In the laboratory, Ca3TaGa3Si2O14 (P321, (11-20) face, load 0.49 N) shows a Knoop hardness of 6.82 GPa.

According to lab measurements, BAs (F-43m) has a Knoop hardness of 19 GPa.

According to lab measurements, MgB12 (Pnma) has a Knoop hardness of 24.1 GPa.

In the laboratory, Ca3TaGa3Si2O14 (P321, (0001) face, load 0.49 N) shows a Knoop hardness of 6.86 GPa.